| Compound | E_g (eV) |
|---|---|
| C₈H₂₂N₂O₂₀ | 4.01 |
| Ba1.812H2.618Br | 3.1 |